The valence and conduction bands of K3Rb3Zn4Sn3Se13 are separated by 2.6 eV.

The energy gap of Cu2ZnSn0.3Ge0.7S4 (1.98 eV) is narrower than that of Rb2SnBr5.5I0.5 (2.29 eV).

For RbSnAsS5, the energy gap is 2.07 eV.

The accepted value for the energy gap of Sn1.03Te is 0.21 eV.

The energy gap of Sn4Ir is 0 eV, as it is metallic.

Take the energy gap of Sr0.98Ba0.02SnO3 to be 3.97 eV.

Consider Cu2ZnSn0.5Ge0.5S4, which has an energy gap of around 1.94 eV.

Bismuth stannate is characterized by an energy gap of about 2.75 eV.

How wide is the energy gap in Ti0.99Sn0.01O2? It's around 3.32 eV.